Table 4. Band gap of some solids
Material	E_g (eV)
silver(I) tungstate (Ag2WO4)	3.21
AgAs2La	0
silver(I) fluoride	2.8
K2Ag2Sn2S6	2.43